Some typical values of the band gap are 4.02 eV for Ca2Sb2O7, 0.82 eV for TlSbSe2, 2.06 eV for Y4GaSbS9, 0 eV for BaSbPt, 2.88 eV for Cs3Sb0.48Bi1.52Cl9 and 1.1 eV for Ca6Sb0.94Bi1.06N2.